CdGa₂S₄
Gap: 3.44 eV

UPS
Gap: 0 eV